$E_g$(SrLaCuS₃) = 1.86 eV. LaB₄ is a metal, with no band gap.